BaTiO3 (R3m): Drop in the ferroelectric Curie temperature (tetragonal to cubic, on heating) of BaTiO3 for each 1% of Ti replaced by Nb, from a linear fit over 0 to 1% Nb starting at 122 °C; a positive value means the Curie temperature falls by measurement -> value 31 °C per 1% Nb